Going from Pb0.91Ge0.09Se to PbTe0.45Se0.35S0.2, the band gap rises from 0.28 eV to 0.34 eV.